Values from experiment

| compound | thermal conductivity of the isotopically enriched crystal [W/(m K)], lab-measured |
|---|---|
| C (Fd-3m, 300 K) | 3300 |
| Ge (Fd-3m, 300 K) | 70 |